Reported measurements

Researchers measured W2C (P-31m, powder) and found that its unit cell is a = 5.19 Å, c = 4.724 Å.
Researchers measured LaCo4Ga (P6/mmm, 293 K) and found that its unit cell is a = 5.16 Å, c = 4.018 Å.